{"formula": "Mn(CrS2)2 (Fd-3m, at 4.2 K, by neutron diffraction, for Cr)", "source": "experimental", "ordered moment [μB]": 3}
{"formula": "YbAs (Fm-3m, for Yb)", "source": "experimental", "ordered moment [μB]": 0.85}
{"formula": "UPd2Al3 (P6/mmm, for U)", "source": "experimental", "ordered moment [μB]": 0.85}
{"formula": "CeMnSi (P4/nmm, powder, for Mn, 1.5 K)", "source": "experimental", "ordered moment [μB]": 2.76}